The conduction band of Ba3Sc2Cu2S2O5 lies 3.27 eV above its valence band. The conduction band of Ag2MoO4 lies 3.38 eV above its valence band.